Ge(SeO3)2
Band gap: 5.27 eV

Ag0.5Ga0.5Ge0.5Se2
Band gap: 1.86 eV

SrAlGe
Band gap: 0 eV

Ge2Ir2La
Band gap: 0 eV

GeAs2
Band gap: 1.06 eV

Ge2Zr
Band gap: 0 eV

GeRh
Band gap: 0 eV

Ru2Ge3 (high-temperature)
Band gap: 0.34 eV

GeNb2
Band gap: 0 eV

GeS0.63Se0.37
Band gap: 1.42 eV